What is the forbidden gap of CsHgYSe3? It is about 2.54 eV. Take the forbidden gap of Pb2TiOF(SeO3)2Cl to be around 3.34 eV. With a forbidden gap of 0.28 eV, Pb0.975Na0.025Se0.5S0.25Te0.25 is a narrow-gap material. Cu2ZnGeSe4 is a semiconductor with a forbidden gap of approximately 1.63 eV. Tl2SnSe3 is a semiconductor with a forbidden gap of 1.3 eV. Pb2Nb2Se4O15 is a wide-gap material whose forbidden gap is approximately 3.15 eV. The conduction band of SrHgGeSe4 lies approximately 2.42 eV above its valence band. Cu1.93Zn0.98Si1.03Se4 (E_g = 2.22 eV) is a semiconductor. The conduction band of Ag2SeO3 lies approximately 3.72 eV above its valence band. Al0.9In1.1Se3's forbidden gap is 2.3 eV.